Some typical values of the gap are 0 eV for YbNi2 and 2.7 eV for NaYbS2.